Take the energy gap of Pu3S4 to be approximately 0.5 eV. The accepted value for the energy gap of CsCuTeS3 is around 2.15 eV. Copper disulphide (CuS2) is a metal, with no energy gap. SrTmCuS3 is known to have an energy gap of approximately 2.57 eV.